Experimental results

| compound | electronic permittivity, lab-measured |
|---|---|
| CuBr (F-43m) | 4.06 |
| Al0.857In0.143N (P63mc, film, in the basal plane, 300 K) | 4.54 |
| ZnIn2Se4 (I-4, film) | 6.84 |
| Cr2HgS4 (Fd-3m) | 7.4 |